Take the band gap of silver tetraiodobismuthate to be 1.72 eV. How wide is the band gap in silver bismuth ditelluride? It's approximately 0.3 eV. For BiOIO₃, the band gap is about 3.2 eV. What is the band gap of bismuth cobaltite (BiCoO₃)? It is 1.7 eV. For AgPbBiTe₃, Eg = 0.28 eV. Another example is Sr₃BiN, with a band gap of 0.89 eV. For AgBi₃S₅, the band gap is about 0.6 eV. Consider Bi2Mo0.94W0.06O6, which has a band gap of 2.56 eV. Bismuth selenide iodide is a semiconductor with a band gap of 1.32 eV. Bismuth iridate (Bi₂Ir₂O₇) is a metallic conductor, and has no band gap.